| Compound | Energy gap (eV) |
|---|---|
| Zn(IO3)2 | 3.9 |
| Ba1.25Sr0.75ZnWO6 | 3.34 |